What is the band gap of Cs2Sn2S6? It is 2.44 eV. Rb2SnBr5.5I0.5 (Eg = 2.29 eV) is a semiconductor. YbCdSn has no band gap: it is a metal. The valence and conduction bands of Sn2SbS1.8Se0.2I3 are separated by approximately 1.6 eV.